CrBe12 is a metallic conductor, and has no forbidden gap. BeAu is metallic, so its forbidden gap is 0 eV.